Task: give the experimental result for BaBAsF10 (Pnma, 200 K).
Answer: unit cell a = 10.41 Å, b = 6.33 Å, c = 11.83 Å

Q: What unit cell has been measured for YBi2ClO4 (P4/mmm, powder)?
A: a = 3.85 Å, c = 8.88 Å.

Task: give the experimental result for RbBiF6 (R-3, powder).
Answer: unit cell a = 7.71 Å

Task: give the experimental result for Mo5P1.07B1.93 (I4/mcm, 295 K).
Answer: unit cell a = 5.97 Å, c = 11.08 Å

Task: give the experimental result for BaMnV2Ag2O8 (P-3).
Answer: unit cell a = 5.57 Å, c = 7.27 Å, 13.9 Å³ per atom

Task: give the experimental result for HfRh (Pm-3m).
Answer: unit cell a = 3.23 Å

Q: What unit cell has been measured for Ti2.604Al1.38Si0.016 (P63/mmc)?
A: a = 5.77 Å, c = 4.63 Å.

Task: give the experimental result for YCoO3 (Pnma, powder, 300 K).
Answer: unit cell a = 5.42 Å, b = 7.37 Å, c = 5.14 Å